| Compound | Eg (eV) |
|---|---|
| Cd₂P₃I | 1.74 |
| lithium iodide | 6.1 |
| elemental iodine | 1.3 |
| antimony selenoiodide (SbSeI) | 1.7 |
| Li₆PS₅I | 3.91 |
| rhodium triiodide (RhI₃) | 1.2 |